Ba2ThCu2S5
Band gap: 1.86 eV

ThC2
Band gap: 0 eV

KTiAsO5
Band gap: 3.29 eV

KTiNbO5
Band gap: 3.6 eV

Sr3Ti2O7
Band gap: 3.2 eV

Ti0.875V0.125O2
Band gap: 2.59 eV

TiRh3
Band gap: 0 eV

Ti0.997V0.003O2
Band gap: 3.16 eV

YTiO3
Band gap: 1.0 eV

Rb2TiCu2S4
Band gap: 2.19 eV